Table 3. Bandgap of some solids
Material	$E_g$ (eV)
CoBi3	0
BaBi4Ti4O15	3.3
BiNi	0
Sb0.4Bi0.6SeI	1.34
BiI	0.14
Al2Ag2Bi2S3Cl8	2.2
Bi2OS2	0.99
LaPdBi	0.05
SrPt2Bi2	0
BiCuSeO	0.8